Experimental results

Bi2Te4Pb (R-3m, polycrystal): Approximate largest share of the Te in PbBi2Te4 that can be replaced by Se while the alloy stays a single tetradymite-type phase (solubility limit along PbBi2Te4-PbBi2Se4, alloys annealed at 820 K); other phases appear at higher Se content | experimental | value 75 mol% PbBi2Se4